Table 3. Forbidden gap of some solids
Material	Eg (eV)
YV2Al20	0
Cu9Al4	0